| Material | Energy gap (eV) |
|---|---|
| RuPAs | 0.8 |
| Tl₂Sn(AsSe₃)₂ | 1.08 |
| CdSnAs₂ | 0.26 |
| Ba₂As₂S₅ | 2.02 |
| B₁₂As₂ | 3.47 |
| Ag₃AsO₄ | 1.55 |